The band gap of bismuth calcium niobate is 3.46 eV.

How wide is the band gap in La3Ga5.5Nb0.5O14? It's 3.95 eV.

Nb₃Ir has no band gap: it is a metal.

The band gap of NbRu₃ is 0 eV, as it is metallic.

With a band gap of around 4.93 eV, holmium niobate is a wide-gap material.

Take the band gap of strontium metaniobate to be 4.18 eV.